{"formula": "PtS (P42/mmc, 1373 K): Solubility limit of Pd replacing Pt in tetragonal PtS (cooperite) at 1100 °C, Ni-free: the highest Pd content of the PtS structure, in atomic per cent (apparently of all atoms, sulfur included)", "source": "experimental", "value [at.% Pd]": 12.8}
{"formula": "Mo (Im-3m, 2028 K): Maximum solubility of Pd in bcc Mo, at the peritectic temperature of 2028 K, as estimated from an experimental phase-diagram study", "source": "experimental", "value [at.% Pd]": 6.5}